The valence and conduction bands of Ca2CdAs2 are separated by 1.0 eV. The valence and conduction bands of K6CdTe4 are separated by approximately 2.51 eV.